formula	unit cell (measured)
SnSe0.985Cl0.015 (Pnma)	a = 11.56 Å, b = 4.2 Å, c = 4.37 Å
Cs2AgBiCl6 (Fm-3m, 293 K)	a = 10.79 Å, 31.4 Å³ per atom
Fe3C (Pnma)	a = 5.09 Å, b = 6.74 Å, c = 4.53 Å, 9.7 Å³ per atom
MnBiPO5 (P21/c)	13.3 Å³ per atom